Mg2SiO4 is an insulator with a band gap of 8.7 eV.

Ag2Mo3Te3O16 exhibits a band gap of 2.85 eV.

NbO2F is a wide-gap material with a band gap of 3.2 eV.

The band gap of AgIO3 (3.4 eV) is narrower than that of SrY2O4 (6.1 eV).

How wide is the band gap in BaBiClO2? It's 3.71 eV.

NaFe(WO4)2 is a semiconductor with a band gap of around 2.3 eV.

Another example is SrTaO2N, with a band gap of around 2.1 eV.

For AgNbO3, E_g = 2.8 eV.

UO3 is characterized by a band gap of around 2.3 eV.